Laboratory data

- LiGaS2 (Pna21, orthorhombic Pna21): unit cell (experimental) a = 6.513 Å, b = 7.863 Å, c = 6.218 Å